Measured properties

According to lab measurements, SiS2 (Ibam) has a unit cell of a = 5.65 Å, b = 9.57 Å, c = 5.54 Å, 24.96 Å³ per atom.

According to lab measurements, Ba0.75Sr1.25ZnWO6 (I4/m) has a unit cell of a = 5.642 Å, c = 8.011 Å.

In the laboratory, Zr2InCo2 (P4/mbm, powder) shows a unit cell of a = 7.205 Å, c = 3.316 Å.

According to lab measurements, ScV2Al20 (Fd-3m, Mg3Ge2Al18-variant, cubic, 300 K) has a unit cell of a = 14.506 Å.

In the laboratory, Er2Mo3H2Se2O17 (P21/m, 293 K) shows a unit cell of 12.89 Å³ per atom.

According to lab measurements, FeBr2 (P-3m1, CdI2-type) has a unit cell of a = 3.776 Å.

According to lab measurements, TcP2H18C6Br2 (C2/c, 150 K) has a unit cell of 11.36 Å³ per atom.

According to lab measurements, Sr2C5PO8NH8 (P-1, 295 K) has a unit cell of 10.93 Å³ per atom.

According to lab measurements, AgMo3P3O16 (P-1) has a unit cell of 13.05 Å³ per atom.

According to lab measurements, C5H5NIBr (P21/c, 110 K) has a unit cell of 14.37 Å³ per atom.

According to lab measurements, CeSi2Pt (Cmcm) has a unit cell of a = 4.288 Å, b = 16.718 Å, c = 4.238 Å, 18.99 Å³ per atom.

According to lab measurements, LiP3PbO9 (P-1) has a unit cell of 12.63 Å³ per atom.

According to lab measurements, CaNdMn2O6.04 (Pnma, 295 K) has a unit cell of a = 5.404 Å.

According to lab measurements, Na2Au (I4/mcm, tetragonal CuAl2-type) has a unit cell of a = 7.415 Å, c = 5.522 Å.

In the laboratory, ThRh3 (Pm-3m) shows a unit cell of a = 4.139 Å, 17.73 Å³ per atom.

In the laboratory, ErH7C6N2O8 (P21/c, 296 K) shows a unit cell of 10.14 Å³ per atom.

In the laboratory, YMn2.64Zn16.14In3.22 (Fd-3m, cubic CeCr2Al20 type, 300 K) shows a unit cell of a = 14.417 Å.

According to lab measurements, Tl2Pt3 (P63/mmc) has a unit cell of a = 5.645 Å, c = 13.851 Å, 19.11 Å³ per atom.

In the laboratory, NaB(HO)4 (P21/c) shows a unit cell of a = 6.143 Å.

In the laboratory, Ba3GdRu2O9 (P63/mmc) shows a unit cell of a = 5.91 Å, c = 14.61 Å, 14.73 Å³ per atom.

In the laboratory, CrNiP (Pnma, powder, 298 K) shows a unit cell of a = 5.796 Å, b = 3.534 Å, c = 6.812 Å.

In the laboratory, PtSn2Nd (Pnma, LuNiSi2 type, orthorhombic, Pnma setting, 300 K) shows a unit cell of a = 16.392 Å, b = 4.594 Å, c = 15.08 Å.

In the laboratory, HfIN (R-3m) shows a unit cell of a = 3.689 Å, c = 31.329 Å.

According to lab measurements, C8H4ClNOS (P-1, 93 K) has a unit cell of 11.49 Å³ per atom.